Measured properties

[lab-measured] GaSe (R3m): Approximate sulfur fraction x in GaSe1-xSx at which elastic constants change discontinuously, as the rhombohedral gamma stacking gives way to the hexagonal beta stacking with rising x: value = 0.4 S fraction x